Reported measurements

[experimental] CoAs2S4O8F12 (P21/c): unit cell = 15.53 Å³ per atom
[experimental] Na0.67Ti0.11Mn0.56Ni0.33O2 (P63/mmc, P2-type layered oxide, hexagonal): unit cell = c = 11.187 Å
[experimental] TbNiGe (Pnma, 293 K): unit cell = a = 6.922 Å
[experimental] Cs2Sn0.93In0.07I5.93 (Fm-3m): unit cell = a = 11.628 Å
[experimental] C13H7N (P-1, 293 K): unit cell = 10.30 Å³ per atom
[experimental] HC3S3Cl (P21/c, 295 K): unit cell = 18.71 Å³ per atom
[experimental] SmOsPO (P4/nmm): unit cell = a = 3.996 Å, c = 8.069 Å
[experimental] LuPd3 (Pm-3m): unit cell = a = 4.029 Å, 16.35 Å³ per atom
[experimental] HgI2 (I41/amd, 200 K): unit cell = a = 8.786 Å, c = 24.667 Å, 39.67 Å³ per atom
[experimental] C6H7NCl2 (P-1, 133 K): unit cell = 10.85 Å³ per atom
[experimental] C17H15N2S (P-1, 293 K): unit cell = 10.35 Å³ per atom
[experimental] KB11C2ONH13 (C2/m, 173 K): unit cell = 9.93 Å³ per atom
[experimental] LiAlSi2O6 (C2/c, monoclinic pyroxene (alpha-spodumene), I2/a setting, 294 K): unit cell = a = 5.22 Å, b = 8.395 Å, c = 9.099 Å
[experimental] H7C5NCl2O2 (P21/c, 173 K): unit cell = 11.33 Å³ per atom
[experimental] H16PtC6N2Cl2O2 (P21/c, 120 K): unit cell = 9.72 Å³ per atom
[experimental] PoPb (Fm-3m): unit cell = a = 6.59 Å, 35.77 Å³ per atom
[experimental] Zn0.7756Fe0.2244S (P63mc): unit cell = a = 3.835 Å, c = 6.277 Å
[experimental] Sr2NdBiO6 (P21/c): unit cell = 15.40 Å³ per atom
[experimental] TmPt2Al3 (Cmmm, polycrystal, 295 K): unit cell = a = 10.754 Å, b = 18.626 Å, c = 4.129 Å
[experimental] Er2Mn3Si5 (P4/mnc): unit cell = a = 10.56 Å, c = 5.398 Å, 15.05 Å³ per atom
[experimental] H2C2O (P21/c, 100 K): unit cell = 9.04 Å³ per atom
[experimental] KPH3O4F (P21/c, 292 K): unit cell = 11.53 Å³ per atom
[experimental] KCuO2 (Cmcm, powder): unit cell = c = 5.412 Å
[experimental] Ho2O3 (Ia-3): unit cell = a = 10.58 Å, 14.80 Å³ per atom